Band gap
- RbCuZrSe3: 0.95 eV
- Ga3Zr5: 0 eV
- OsSiZr: 0 eV
- ZrSiS: 0 eV
- ZrO2: 5.8 eV
- BaZrN2: 1.97 eV
- BaZr0.96Fe0.04O3: 3.4 eV
- NiZr2: 0 eV
- Zr5Sn3: 0 eV
- Zr3Al: 0 eV